For CuCl, the gap is around 3.4 eV. LiCu3TiS4 is a semiconductor with a gap of 2.23 eV.